The valence and conduction bands of MgDy₂S₄ are separated by around 2.38 eV.

CuTh₂ is a metal ($E_g$ = 0 eV).

The conduction band of Cu2CdGeS0.8Se3.2 lies around 1.45 eV above its valence band.

$E_g$(BaCuSeF) = 3.0 eV.